HfS0.51Se1.49
Band gap: 1.35 eV

K₂ZnSe₂
Band gap: 3.4 eV

LaS0.254Se0.746F
Band gap: 2.28 eV

ZnCdSe₂
Band gap: 2.1 eV